Values from experiment

Q: What unit cell has been measured for Tl5Te3 (I4/mcm)?
A: a = 8.93 Å, c = 12.589 Å, 31.37 Å³ per atom.

Q: What unit cell has been measured for Sr2InReO6 (P21/c, powder, 295 K)?
A: a = 5.705 Å, b = 5.706 Å.

Q: What unit cell has been measured for MnFeCoGe (F-43m, powder, 295 K)?
A: a = 5.75 Å.

Task: give the experimental result for U0.98Pu0.02O2 (Fm-3m, doped, fluorite).
Answer: unit cell a = 5.469 Å

Task: give the experimental result for Na2Sr7Al6F34 (C2/m).
Answer: unit cell 12.63 Å³ per atom

Task: give the experimental result for Hg3Te2Cl2 (I213).
Answer: unit cell a = 9.326 Å

Q: What unit cell has been measured for Zn(BiO3)2 (P42/mnm, powder)?
A: a = 4.839 Å, c = 9.742 Å.

Q: What unit cell has been measured for YAuSi (P63mc)?
A: a = 4.288 Å.

Q: What unit cell has been measured for Sr2PrSbO6 (P21/c, powder)?
A: b = 5.97 Å.

Q: What unit cell has been measured for NaAl0.74Fe0.26Si2O6 (C2/c)?
A: a = 9.478 Å, b = 8.618 Å, c = 5.245 Å.

Q: What unit cell has been measured for Cs2AgBiBr6 (Fm-3m, powder, cubic double perovskite, 300 K)?
A: a = 11.278 Å.

Q: What unit cell has been measured for TbSF (P4/nmm)?
A: a = 3.81 Å, c = 6.839 Å, 16.55 Å³ per atom.

Task: give the experimental result for Nb5Sn2Al (I4/mcm, powder, tetragonal W5Si3-type, 300 K).
Answer: unit cell a = 10.638 Å, c = 5.225 Å

Q: What unit cell has been measured for K2LiAlF6 (P-3m1)?
A: a = 5.614 Å, c = 13.754 Å, 12.52 Å³ per atom.

Task: give the experimental result for C3H10N2Cl2 (P21/c, 173 K).
Answer: unit cell 9.76 Å³ per atom

Q: What unit cell has been measured for YbSnAu (Imm2)?
A: a = 4.697 Å, b = 21.912 Å, c = 8.127 Å, 23.23 Å³ per atom.

Task: give the experimental result for CaVO3 (Pnma, orthorhombic GdFeO3-type perovskite).
Answer: unit cell b = 7.543 Å

Q: What unit cell has been measured for Fe1.06Te0.68Se0.32 (P4/nmm)?
A: a = 3.803 Å, c = 6.118 Å.

Q: What unit cell has been measured for Ag2S (P21/c)?
A: 18.95 Å³ per atom.

Q: What unit cell has been measured for PtTe2 (P-3m1, trigonal 1T)?
A: a = 4.026 Å, c = 5.223 Å.

Q: What unit cell has been measured for K4SiO4 (P21/c)?
A: 17.59 Å³ per atom.

Q: What unit cell has been measured for ZnP2 (P43212)?
A: a = 5.066 Å, c = 18.532 Å, 19.82 Å³ per atom.

Task: give the experimental result for Li2.3As0.3Se0.7 (Fm-3m).
Answer: unit cell a = 6.045 Å

Task: give the experimental result for Cu3H2C2O8 (P21/c).
Answer: unit cell 10.11 Å³ per atom

Task: give the experimental result for TbGeRh (Pnma).
Answer: unit cell a = 6.968 Å, b = 4.326 Å, c = 7.54 Å, 18.94 Å³ per atom

Task: give the experimental result for LaAgTeO (P4/nmm).
Answer: unit cell a = 4.233 Å, c = 9.841 Å

Task: give the experimental result for NbSiRh (Pnma).
Answer: unit cell a = 6.376 Å, b = 3.743 Å, c = 7.283 Å, 14.48 Å³ per atom

Task: give the experimental result for Fe2SiO4 (Pnma, powder, olivine, Pbnm setting, 300 K).
Answer: unit cell a = 4.821 Å, b = 10.479 Å, c = 6.091 Å

Task: give the experimental result for YbFeO3 (Pnma).
Answer: unit cell a = 5.557 Å, b = 7.57 Å, c = 5.233 Å, 11.01 Å³ per atom

Q: What unit cell has been measured for GaMo4Se8 (R3m, 2 K)?
A: a = 7.222 Å, c = 17.435 Å, 20.19 Å³ per atom.

Q: What unit cell has been measured for SiP2 (Pa-3)?
A: a = 5.691 Å, 15.36 Å³ per atom.

Task: give the experimental result for ZnGa0.476Al1.524O4 (Fd-3m, 295 K).
Answer: unit cell a = 8.15 Å